AgBiSeO
Bandgap: 0.95 eV

Y3Al5O12
Bandgap: 6.5 eV

C18H10Cl2O2S2
Bandgap: 2.08 eV

La4Ti3O12
Bandgap: 3.9 eV